Values from experiment

composition, source, value [nm per unit Se fraction x]
"SbSeI (Pnma, nanostructure, (Pnam setting): Slope of the (121) plane spacing (Pnam setting) of SbS(1-x)Se(x)I with Se fraction x, from a linear fit (0.2984 nm at x = 0). Positive means the spacing grows with Se, so replacing Se in SbSeI with S shrinks it by 0.00511 nm for full replacement", lab-measured, 0.00511